It takes about 3.37 eV to lift an electron across the band gap of MgTi₂(PO₅)₂.

TlSbP₂S₆ is a semiconductor with a band gap of 2.34 eV.

GaP ($E_g$ = 2.26 eV) is a semiconductor.

WP is metallic, so its band gap is 0 eV.